| Material | Eg (eV) |
|---|---|
| LiGe2N3 | 4.16 |
| Li0.2Na0.8AsSe2 | 1.57 |